The gap is 4.01 eV for C8H22N2O20, 2.66 eV for GdBrH2, 5.9 eV for BaTeH2(OF2)2, 1.78 eV for C22H14 (P-1), 3.83 eV for C2H8CdI2N4S2 and 1.87 eV for LaH3.